Table 1. Band gap of some solids
Material	$E_g$ (eV)
PbO2	1.7
Pr2O3	3.8
Mg3(VO4)2	3.85
YMn2O5	1.21
Zr2.86N3.52O0.48	1.75
SrPd3O4	0.22
Ti0.95Sb0.05O2	3.1
Sr2TiO4	3.52
Ba3GeO	0.58
Bi2OS2	0.99